Pb0.85Sn0.15Te
Band gap: 0.11 eV

SiSbTe₃
Band gap: 0.6 eV

LiGaTe₂
Band gap: 2.31 eV

Cu₂ZnSiTe₄
Band gap: 1.47 eV

Pd1.25Te2
Band gap: 0 eV

GaTe
Band gap: 1.66 eV